Band gap
- Ba2In2O5: 2.94 eV
- CaTiO3: 3.5 eV
- Zn2SiO4: 5.4 eV
- SrSn(PO4)2: 3.76 eV
- AgIO4: 1.69 eV
- TaON (P21/c): 2.4 eV
- Ag2BiO3: 1.25 eV
- CeVO4: 1.8 eV
- Bi(BO2)3: 4.55 eV
- Si6O3H6: 2.6 eV